The valence and conduction bands of Gd₃Sc₂Ga₃O₁₂ are separated by around 6.4 eV.

For scandium monosilicide (ScSi), the forbidden gap is zero.

Cerium scandate (CeScO₃) possesses a forbidden gap of 2.91 eV.

Ru₂Sc has no forbidden gap: it is a metal.

The conduction band of ScTlS₂ lies approximately 1.51 eV above its valence band.

Scandium tribromide (ScBr₃) is known to have a forbidden gap of 3.5 eV.